Measured properties

## Zr (P63/mmc): Enthalpy of the hcp (alpha) to bcc (beta) transformation, H(bcc) minus H(hcp), per gram, of Zr with 50 at.% of its atoms replaced by Ti, at 579 degC and atmospheric pressure (uncertainty 2.0)
Measured results
value: 40.9 J/g